Reported measurements

formula & method & Debye temperature [K] \\
\hline
ZrN (Fm-3m, calorimetric) & experiment & 515 \\
CaIrSi3 (I4mm, noncentrosymmetric tetragonal, CeIrSi3 structure type, calorimetric) & experiment & 314 \\
Ag (Fm-3m, calorimetric) & experiment & 226.6 \\
BaMnO3 (R-3m, ceramic, 15R hexagonal perovskite, calorimetric) & experiment & 358 \\
NaAl0.99Ga0.01Ge (P4/nmm, calorimetric) & experiment & 235 \\
CeO2 (Fm-3m, polycrystal, calorimetric) & experiment & 455 \\
Mo0.95Re0.05 (Im-3m, calorimetric) & experiment & 450 \\
KLu(WO4)2 (C2/c, calorimetric) & experiment & 303 \\
Mg2Si (Fm-3m, elastic) & experiment & 578 \\
Fe0.846Ga0.154 (Im-3m, calorimetric) & experiment & 388 \\
LaNi2As2 (I4/mmm, ceramic, ThCr2Si2-type tetragonal, calorimetric) & experiment & 256 \\
PdTe2 (P-3m1, CdI2-type 1T, calorimetric) & experiment & 207 \\